KBa₂SnS₄Cl (Eg = 2.3 eV) is a semiconductor. What is the bandgap of AgPbSbS₃? It is 1.5 eV. What is the bandgap of PbGeS₃? It is 2.57 eV. LiBa₂GaS₄ is a wide-gap material with a bandgap of approximately 3.54 eV.